RbTaN₂ is known to have a band gap of around 2.5 eV.

BaTaO₂N is a semiconductor. Its band gap is around 1.8 eV.